Sr2SiS4
Gap: 4.35 eV

Sr1.31Pb0.69GeSe4
Gap: 1.65 eV

tristrontium magnesium disilicate (Sr3MgSi2O8)
Gap: 5.96 eV

SrMnGe2O6
Gap: 3.39 eV

BaSr2Sc2Cu2S2O5
Gap: 3.21 eV

Sr(SbO3)2
Gap: 5.0 eV

SrCu2As2
Gap: 0 eV

SrLa4Ti4O15
Gap: 3.82 eV

SrP2
Gap: 1.3 eV

Sr3B6Rh8
Gap: 0 eV